It takes 2.9 eV to lift an electron across the bandgap of VAl(TeO4)2.

GdTe is a metallic conductor, and has no bandgap.